CuAlBr₂Cl₂ is characterized by a gap of approximately 4.39 eV. How wide is the gap in GdBrH₂? It's 2.66 eV.